The band gap is 1.42 eV for Ag2BaSnSe4, 0.7 eV for RhSe3, 1.1 eV for CuSbSe2, 1.6 eV for In4SnSe4, 1.9 eV for Sm4Se3O4 and 1.16 eV for CuInS1.2Se0.8.